How wide is the band gap in Sr3GeOSe4? It's around 3.52 eV. For Na2GeSe3, $E_g$ = 2.6 eV.